Forbidden gap
- CuGa0.95In0.05S2: 2.41 eV
- CuGaSe0.75Te1.25: 1.44 eV
- Lu3Ga5O12: 5.53 eV
- La3SnGa5O14: 4.6 eV
- Ga2Te3: 1.1 eV
- BiGaTeO6: 3.49 eV